Bi₄O₇
Forbidden gap: 1.82 eV

TaON (P21/c)
Forbidden gap: 2.4 eV

CsSc(SeO₃)₂
Forbidden gap: 5.2 eV

BaO₃Os
Forbidden gap: 0 eV

Mo₃Os
Forbidden gap: 0 eV

Os₂Nb
Forbidden gap: 0 eV

OsSi
Forbidden gap: 0.34 eV

LuOs₃B₂
Forbidden gap: 0 eV

OsS₂
Forbidden gap: 2.0 eV

OsW
Forbidden gap: 0 eV